Table 3. Energy gap of some solids
Material	Eg (eV)
strontium niobium oxynitride (SrNbO2N)	1.8
hafnium(IV) oxide (HfO2)	5.8
holmium ferrite	2.07
NaEr(MoO4)2	3.69
Gd2SO2	4.6
NaBi(WO4)2	3.47
Ca4Al2O6Fe2As2	0
chromic anhydride (CrO3)	2.0
calcium titanium trioxide (CaTiO3)	3.5
Pb4(BO3)2SO4	3.65